Experimental results

Experiment gives MgC2 (P42/mnm, powder) a unit cell of a = 3.934 Å, c = 5.021 Å.

Experiment gives Sr5B3O9F (Pnma) a unit cell of a = 7.22 Å, b = 14.092 Å, c = 9.81 Å, 13.86 Å³ per atom.